Some typical values of the band-gap energy are 2.6 eV for yttrium orthoferrite, 0.2 eV for YCrB₄, 2.1 eV for YTaN₂O, 7.5 eV for cesium lithium yttrium chloride (Cs₂LiYCl₆), 7.2 eV for yttrium oxide fluoride (YOF) and 0 eV for YbFe₄P₁₂.